Researchers measured Ba2CoGe2O7 (P-421m, melilite type, orthorhombic Cmm2 description, for Co, 4 K) and found that its ordered moment is 2.7 μB.

When Mn3Ni2Si (Fd-3m, polycrystal, for Mn, 78 K) is measured, the ordered moment is 0.57 μB.